Some typical values of the band gap are 0.68 eV for GaAs0.25Sb0.75, 0 eV for SrPd2As2, 0.17 eV for CaAs3, 1.3 eV for thallium arsenic selenide, 1.55 eV for trisilver arsenate, 1.82 eV for boron monoarsenide, 2.0 eV for silver thioarsenite (Ag3AsS3), 0.1 eV for CeRu4As12, 0.2 eV for iron diarsenide and 2.16 eV for aluminum arsenide (AlAs).